Table 8. Bandgap of some solids
Material	Eg (eV)
CeVO4	1.8
Cs2NaLa0.995Ce0.005Br6	5.95